| Crystal | Energy gap (eV) |
|---|---|
| chromium(III) oxide | 3.4 |
| CrAg(PS3)2 | 1.32 |
| chromium antimony trisulfide | 0.9 |
| barium chromate | 2.63 |
| silver chromium diselenide | 0.5 |
| IrCr3 | 0 |
| chromium monoantimonide | 0 |
| CuSnCrS4 | 0.9 |
| chromium diboride (CrB2) | 0 |
| CsSn0.28Ge0.72Br3 | 2.3 |